EuPdIn has no energy gap: it is a metal.

Cu₃Pd is a metallic conductor, and has no energy gap.

Pd₃P has an energy gap of 0 eV. It is a metal.

LaPd₂Si₂ has an energy gap of 0 eV. It is a metal.

What is the energy gap of palladium diantimonide (PdSb₂)? It has none, as it is a metal.

PdGa₅ is a metallic conductor, and has no energy gap.